Reported measurements

| compound | heat of fusion [kJ/mol], measured |
|---|---|
| NaF (Fm-3m, by drop calorimetry) | 33.6 |
| CaZn2 (Imma) | 38.73 |
| Mg (P63/mmc) | 8.5 |
| CaTiSiO5 (C2/c, at 1,670 K, by calorimetry) | 123.8 |